Experimental results

compound, source, value [K]
"Ba(NiAs)2 (I4/mmm): Temperature below which tetragonal BaNi2As2 with P replacing 4.8% of the As turns orthorhombic, with incommensurate charge-density-wave order", experimental, 106
Pt (Fm-3m): Spin-glass freezing temperature (low-field susceptibility maximum) of disordered fcc Pt with 11 at.% Mn, experimental, 18
"MnCo2Si (Fm-3m, polycrystal): Ferromagnetic Curie temperature with 12.5% of the Co replaced by Ir (Co1.75Ir0.25MnSi), against 1008 K undoped", experimental, 923
CeIn5Rh (P4/mmm): Néel temperature of the incommensurate helical antiferromagnetic order with 5% of Rh replaced by Co (3.8 K undoped), experimental, 3.8
"Lu(FeO2)2 (C2/m, 6-layer polytype, film): Ferrimagnetic ordering temperature of epitaxial (001) LuFe2O4 films with in-plane strain from zero to about 1% compressive (a = 3.44 to 3.40 ± 0.02 A, bulk 3.44 A). It matches the bulk transition, with no shift reported", experimental, 240
"K2SnCl6 (Fm-3m, powder): Temperature below which cubic Fm-3m K2SnCl6 becomes tetragonal P4/mnc (structural order of staggered SnCl6 octahedral rotations about c)", experimental, 263
"AgCl (Fm-3m): Coherent critical temperature for unmixing of rock-salt Ag(1-x)Na(x)Cl into AgCl-rich and NaCl-rich regions on a common, coherently strained lattice (top of the coherent miscibility gap). It lies 24 K below the upper critical temperature of the ordinary, incoherent binodal", experimental, 447
"Cr2CoO4 (Fd-3m, powder): Ferrimagnetic ordering (Curie) temperature of CoCr2O4 with 50% of the Co replaced by Mn, down from 97.9 K undoped", experimental, 74.2